Some typical values of the band gap are 2.1 eV for sodium tetrathiovanadate, 3.5 eV for Na2La2Ti3O10, 2.2 eV for Cu3NaSn2O6 and 2.8 eV for NaIn0.9Fe0.1O2.